Table 2. Bandgap of some solids
Material	Eg (eV)
YbFe4Sb12	0
K0.8Fe1.6Se2	0.5